Bandgap
- Cu: 0 eV
- CuSbSe₂: 1.1 eV
- Cu₂I₂Se₆: 1.95 eV
- Ba₂Cd₂Cu₂S₅: 2.21 eV